K3Cu3Th2S7
Forbidden gap: 2.49 eV

Th
Forbidden gap: 0 eV

Fe3Th7
Forbidden gap: 0 eV

Co3Th7
Forbidden gap: 0 eV

ThPt2B2C
Forbidden gap: 0 eV

Ir5Th
Forbidden gap: 0 eV

Ir2Si2Th
Forbidden gap: 0 eV

AuTh2
Forbidden gap: 0 eV

ThGa2
Forbidden gap: 0 eV

ThSO
Forbidden gap: 2.22 eV